NaIn₅S₈
Band gap: 2.4 eV

NaTePO₅
Band gap: 3.83 eV

sodium β-alumina
Band gap: 6.0 eV

BaNbO₂N
Band gap: 1.7 eV

Os₂Nb
Band gap: 0 eV

calcium pyroniobate
Band gap: 4.3 eV

potassium triniobate
Band gap: 3.7 eV

lithium triniobate (LiNb₃O₈)
Band gap: 3.71 eV

Ba0.4Sr0.6Nb2O6
Band gap: 3.35 eV

Nb₅SiB₂
Band gap: 0 eV